Take the bandgap of Cu2Ga2.4ZnS5.6 to be 2.3 eV.

Gallium mononitride is a wide-gap material. Its bandgap is 3.4 eV.